Experimental results

Bi2TeSe2 (R-3m, powder): lattice constant a (hexagonal axes) of the R-3m phase compressed to 6.8 GPa (4.2026 A at 0.4 GPa) by measurement -> value 4.0585 A